It takes 4.05 eV to lift an electron across the band gap of Sr2Ni0.2Zn0.8TeO6. For ZnTm2S4, the band gap is around 3.6 eV. The band gap of Cd0.9Zn0.1Te is 1.57 eV. ZnGeGaN3 is characterized by a band gap of 3.03 eV. With a band gap of approximately 1.83 eV, ZnSc2S2.8Se1.2 is a semiconductor. The band gap in Sr(ZnN)2 amounts to 1.6 eV. The band gap of MgZn5 is 0 eV, as it is metallic. For ZnO, Eg = 3.35 eV. ZnSb2O6 is a wide-gap material whose band gap is approximately 3.38 eV. ZnBi12O20 has a band gap of about 2.69 eV.